Rb₄GeP₄S₁₂ is a semiconductor. Its band gap is around 3.0 eV. Going from CuInS0.8Se1.2 to Na₂ZnSnS₄, the band gap rises from 1.09 eV to 3.1 eV. Pd₁₆S₇ is a metal, with no band gap.